Values from experiment

When RuCl2O (Immm) is measured, the unit cell is c = 11.258 Å.